The band-gap energy is 3.98 eV for Ga1.4In0.6O3, 3.67 eV for Pb2NbO2(SeO3)2Cl, 4.95 eV for SmNbO4, 2.62 eV for Y2InSbO7, 4.24 eV for ScV0.1P0.9O4, 3.1 eV for CsVO3, 1.8 eV for NiCr2O4, 3.7 eV for YVO4, 0 eV for KOs2O6 and 5.18 eV for La(OH)SO4.